Reported measurements

According to lab measurements, Si0.82Sn0.18 (Fd-3m, film, optical absorption edge) has a band gap of 0.83 eV. According to lab measurements, Ag5P(S2Cl)2 (Amm2, powder, UV-vis-NIR diffuse reflectance) has a band gap of 2.71 eV. According to lab measurements, BaS (Fm-3m, film, optical absorption) has a band gap of 3.78 eV. In the laboratory, PdSe2 (Pbca, few layer, 12 layers, puckered pentagonal layered, optical absorption, 300 K) shows a band gap of 0.67 eV. According to lab measurements, Al0.43In0.57P (F-43m) has a band gap of 2.33 eV. According to lab measurements, Sm4Se3O4 (Amm2, diffuse reflectance) has a band gap of 1.9 eV. According to lab measurements, Sb2Te2Se (R-3m, infrared transmission, 300 K) has a band gap of 0.24 eV. In the laboratory, Te2Mo (P63/mmc, room-temperature photoluminescence) shows a band gap of 0.94 eV. According to lab measurements, CuGa0.28In0.72Se2 (I-42d, absorption edge from reflectance and transmittance) has a band gap of 1.19 eV. In the laboratory, Yb(MgBi)2 (P-3m1, powder, thermal gap from Arrhenius fit of intrinsic resistivity (fit range above room temperature)) shows a band gap of 0.2 eV. According to lab measurements, TaCu3Se4 (P-43m, powder, optical measurement) has a band gap of 2.36 eV. According to lab measurements, WO3 (P21/c, film, monoclinic, optical transmittance) has a band gap of 2.8 eV. According to lab measurements, NaMnPO4 (Pnma, powder, UV-vis absorption) has a band gap of 5.18 eV. In the laboratory, NaBi(WO4)2 (I41/a, optical transmission, 10 K) shows a band gap of 3.6 eV. In the laboratory, GaN (P63mc, film, wurtzite, UV-vis absorption spectroscopy) shows a band gap of 3.46 eV. According to lab measurements, CaIn2O4 (Pnma, powder, orthorhombic, diffuse reflectance) has a band gap of 3.88 eV. In the laboratory, BN (P63/mmc, hexagonal layered, photocurrent excitation spectroscopy, 300 K) shows a band gap of 6.02 eV. In the laboratory, Nb3Se12I (P4/mnc, activated electrical transport, 295 K) shows a band gap of 0.2 eV. In the laboratory, (Al0.17Ga0.83)2O3 (C2/m, beta, monoclinic, XPS energy-loss onset) shows a band gap of 5.17 eV. In the laboratory, La0.92Bi1.08S3 (C2/m, monoclinic C2/m tunnel structure, UV-Vis diffuse reflectance, 300 K) shows a band gap of 0.98 eV. In the laboratory, In0.557Ga0.443As (F-43m, film, zinc blende, tetragonally strained, optical absorption, 4 K) shows a band gap of 0.78 eV. According to lab measurements, ZnIn2S4 (P63mc, nanostructure, hexagonal layered, UV-visible diffuse reflectance spectroscopy) has a band gap of 2.44 eV. According to lab measurements, InTe (I4/mcm, surface, tetragonal TlSe-type, scanning tunnelling spectroscopy, 77 K) has a band gap of 0.4 eV. According to lab measurements, CuGaS0.5Se1.5 (I-42d, experimental value quoted from Samanta) has a band gap of 1.87 eV. According to lab measurements, GaSe (P-6m2, band-edge photoluminescence peak) has a band gap of 1.94 eV. In the laboratory, BiTeI (P3m1, trigonal layered ambient-pressure phase, infrared reflectivity and transmission, 300 K) shows a band gap of 0.4 eV. In the laboratory, Sn2SbS2I3 (Cmcm, photoconductivity) shows a band gap of 1.5 eV. In the laboratory, BN (P63/mmc, hexagonal layered, two-photon excitation spectroscopy) shows a band gap of 6.08 eV. According to lab measurements, Ba5Ta4O15 (P-3m1, nanostructure, optical absorption edge) has a band gap of 4.0 eV. According to lab measurements, Ga0.905In0.095N0.035As0.965 (F-43m, zinc blende alloy, photoluminescence, 300 K) has a band gap of 1.0 eV. According to lab measurements, SnO (P4/nmm) has a band gap of 0.7 eV.